composition & method & unit cell \\
\hline
Cs2NaNiF6 (R-3m, powder) & experiment & a = 6.2 Å, c = 30.03 Å \\
Cs2CrF6 (Fm-3m) & experiment & a = 9.022 Å, 20.40 Å³ per atom \\
C5H5ClN (P-1, 297 K) & experiment & 11.38 Å³ per atom \\
Pr2P3H5O10 (P21/c) & experiment & 11.87 Å³ per atom \\
CaCuAs2O7 (P21/c) & experiment & 12.97 Å³ per atom \\
MgAgSb (I-4c2) & experiment & a = 9.176 Å, c = 12.696 Å, 22.27 Å³ per atom \\
SmFeO3 (Pnma, powder, orthorhombic perovskite, Pbnm setting, 300 K) & experiment & a = 5.402 Å, b = 5.591 Å, c = 7.711 Å \\
K2PtBr4 (P4/mmm) & experiment & a = 7.35 Å, c = 4.326 Å \\
BaZnBO3F (P-6) & experiment & a = 5.066 Å \\
Cs2MnTe2 (Ibam) & experiment & a = 7.963 Å, b = 15.198 Å, c = 7.139 Å \\
Ba0.7Sr0.3TiO3 (P4mm, ceramic, tetragonal perovskite) & experiment & a = 3.974 Å, c = 3.988 Å \\
RbCO3 (P21/c) & experiment & 15.37 Å³ per atom \\
K2SnBr6 (P21/c) & experiment & a = 7.435 Å, b = 7.437 Å \\
Y6NiI10 (P-1, 293 K) & experiment & c = 9.499 Å \\
K1.4Rb0.6PdC2 (P-3m1, 295 K) & experiment & a = 5.184 Å, c = 5.286 Å \\
Sb2O3 (Fd-3m) & experiment & a = 11.116 Å, 17.17 Å³ per atom \\